MnSb2Se4 is a narrow-gap material with a band gap of approximately 0.31 eV.

Consider CuGa0.95In0.05Se2, which has a band gap of around 1.65 eV.

YMo6Se8 is a metal (Eg = 0 eV).

Li2MgSnSe4 is a semiconductor with a band gap of around 2.62 eV.

What is the band gap of BiCuSeO? It is around 0.8 eV.

Going from RuSe2 to IrSe2, the band gap rises from 0.9 eV to 1.0 eV.

The conduction band of Rb2CdP2Se6 lies 2.58 eV above its valence band.

Rb2MnP2Se6 is a semiconductor whose band gap is approximately 2.41 eV.

CuAl0.5Ga0.5Se2 exhibits a band gap of 2.21 eV.